The band gap is 3.7 eV for K3GeS3(OH)(H2O), 4.1 eV for tantalum dioxide fluoride (TaO2F), 2.9 eV for VAl(TeO4)2, 7.08 eV for gadolinium aluminate, 3.61 eV for Sr18Ge9O5S31, 4.46 eV for Ga4B2O9, 0 eV for OV3Zr3, 3.0 eV for BaZr0.84Fe0.16O3, 3.9 eV for Ba2WO5 and 2.24 eV for PbTa2V2O11.